Eg(Cu2BaSnSe2S2) = 1.63 eV.

Take the band gap of BeSe to be 4.2 eV.

The accepted value for the band gap of ZrSSe is around 1.46 eV.

The accepted value for the band gap of ZnCdSe2 is 2.1 eV.

Cu3YSe3 possesses a band gap of about 0.88 eV.

The valence and conduction bands of CuLa3GeSe7 are separated by 2.0 eV.

GaTe0.65Se0.35 has a wider band gap (1.8 eV) than K2Cu2Sn2Se6 (1.04 eV).

LaS1.86Se0.14 is a semiconductor. Its band gap is about 2.5 eV.

Cu2.05Mn0.98Sn0.99Se4 is a semiconductor. Its band gap is 1.21 eV.